compound, source, value [1e-2 K/kbar]
"MgNi3C (Pm-3m): Slope of the superconducting transition temperature with hydrostatic pressure, dTc/dP, between 0 and about 17 kbar (positive: Tc rises under compression), for a sample with ambient Tc of 7.9 K", experimental, 1.52